composition, source, value [meV/%]
"WSe2 (P63/mmc, nanostructure, 1 layer): Shift of the A exciton energy of monolayer WSe2 per 1% of biaxial expansion of a heated substrate, tensile positive, between about -0.1% and 0.9%; tension lowers the energy. The thermal shift is not subtracted and only part of the substrate strain reaches the sheet", experimental, -63